| Compound | $E_g$ (eV) |
|---|---|
| Lu0.5Sc0.5FeO3 | 1.75 |
| LuGa3 | 0 |